NbMg2 has no band gap: it is a metal.

MgYb2S4's band gap is 2.5 eV.

LiMgN is a wide-gap material whose band gap is about 3.3 eV.

LuPO4 is an insulator with a band gap of approximately 8.27 eV.